The valence and conduction bands of AgSb0.3Bi2.7S5 are separated by about 0.6 eV.

Another example is Ba2BiInS5, with an energy gap of around 1.55 eV.